How wide is the bandgap in SnZr0.58Ti0.42Se3? It's 0.78 eV.

The conduction band of ZrI2 lies about 0.1 eV above its valence band.